compound & method & value [omega0^2 per unit strain] \\
\hline
InAs (F-43m): Phonon deformation potential p of the zone-centre TO phonon of InAs: change in squared frequency, in units of the unstrained omega0^2, per unit normal strain along the direction of vibration. Tensile strain is positive, so the negative value means tension softens the mode. Under (001) biaxial strain the in-plane TO mode shifts by [(p+q)*e_inplane + q*e_001]/(2*omega0) & experiment & -2.053 \\